With a band gap of 4.17 eV, CsAgCl2 is a wide-gap material.

The band gap in AgScO2 amounts to 3.8 eV.

AgAsS2 is a semiconductor whose band gap is 2.08 eV.

AgAlP2Se6 has a band gap of 2.42 eV.

Another example is Ag3AuSe2, with a band gap of about 0.9 eV.

It takes approximately 2.5 eV to lift an electron across the band gap of Ag2CO3.

What is the band gap of AgHgPS4? It is 2.63 eV.

Eu3Ag2Ge2Se8 is characterized by a band gap of about 2.0 eV.

AgBi2 is a metal, with no band gap.

The band gap in Ag2BaSnS4 amounts to about 1.88 eV.